With a band gap of 2.2 eV, Ag2BaSiS4 is a semiconductor. The band gap of praseodymium monosilicide is 0 eV, as it is metallic. Ba3Zn6(TeO6)(Si2O7)2 possesses a band gap of approximately 4.4 eV. For CeAu2Si2, the band gap is zero. ReSi1.75 is a narrow-gap material. Its band gap is approximately 0.15 eV. The conduction band of LiGaSiS4 lies about 4.11 eV above its valence band. Consider Cu1.93Zn0.98Si1.03Se4, which has a band gap of 2.22 eV. Another example is Sr2SiS4, with a band gap of about 4.35 eV. $E_g$(Si4Al2O2N6) = 6.2 eV. How wide is the band gap in LiLaSiS4? It's 3.71 eV.